Table 5. Bandgap of some solids
Material	Eg (eV)
LuBi	0
LuAl3	0
Ir2Lu	0
La3LuSe6	1.26